Some typical values of the band gap are 0 eV for AlPtU and 0 eV for FeGa₅U.